Laboratory data

Measurements on ZnSe (F-43m) yield a positron lifetime of 240 ps.
Measurements on V (Im-3m, on an annealed sample) yield a positron lifetime of 123 ps.